| Compound | E_g (eV) |
|---|---|
| LaTmS₃ | 1.6 |
| LaOBr | 5.35 |
| LaRh₂As₂ | 0 |
| La₂Ti₂O₇ | 3.8 |
| LaRu₂As₂ | 0 |
| LaCoGe₃ | 0 |